## SrFeO3 (Pm-3m, film): Magnitude of the helimagnetic wavevector along [111] under +0.5% tensile biaxial strain in the (001) plane, 3% smaller than the 0.367 1/A quoted for the unstrained bulk (helix period about 1.76 nm)
Measured results
value: 0.356 1/A